formula, source, unit cell
"Dy4CdPt (F-43m, powder)", experimental, a = 13.573 Å